Measured properties

composition & method & unit cell \\
\hline
Cs2TiF6 (P-3m1, 295 K) & experiment & a = 6.21 Å, c = 5 Å \\
Sr3GeN3 (R-3) & experiment & a = 9.67 Å \\
PH6N3O (P21/c) & experiment & 9.0 Å³ per atom \\
Cs2VS5O (P21/c, 153 K) & experiment & 27.6 Å³ per atom \\
C6H13O2N3S (P-1, 173 K) & experiment & 9.2 Å³ per atom \\
CrCuS2 (R3m, powder, 300 K) & experiment & a = 3.48 Å, c = 18.72 Å \\
La0.95Sr0.05TiO3 (Pnma) & experiment & a = 5.59 Å \\
CaCo0.624Ni1.266As2 (I4/mmm) & experiment & a = 4.04 Å, c = 10.02 Å \\
Ta2Fe3Ga (P63/mmc) & experiment & c = 7.96 Å \\
Ce2CrN3 (Immm) & experiment & c = 12.52 Å \\
Mn0.72Fe1.28AlB2 (Cmmm) & experiment & a = 2.93 Å, b = 11.03 Å, c = 2.89 Å \\
HfRuP (P-62m, powder) & experiment & a = 6.41 Å, c = 3.75 Å \\